CuCd2InSe4 exhibits a band gap of about 1.05 eV.

CuIn3Se5 (E_g = 1.21 eV) is a semiconductor.